Silver(I) arsenate has a 1.55 eV gap.

La2NiO4 is a wide-gap material whose gap is approximately 4.0 eV.

SrBiClO2 is characterized by a gap of 3.5 eV.

For Ba5(BO3)3F, $E_g$ = 5.3 eV.